Table 2. Gap of some solids
Material	E_g (eV)
InSb2S4Cl	1.8
NiCl2	4.7
CsCdCl3	4.75
HgCl2	4.4